Nb0.6Ru0.4 has no band gap: it is a metal. RuB2 is a metal (Eg = 0 eV). Mo0.5Ru0.5 is a metal (Eg = 0 eV). Another example is RuGe, with a band gap of 0.15 eV. RuS1.90 is a semiconductor whose band gap is 1.25 eV. How wide is the band gap in Pr2Ru2O7? It's approximately 0.25 eV.